Table 8. Gap of some solids
Material	Eg (eV)
Ba₄In₈Sb₁₆	0.1
BaFe₂(PO₄)₂	1.5
barium titanium selenide (BaTiSe₃)	0.2
Ba2Hf0.96Zr1.04S6	1.92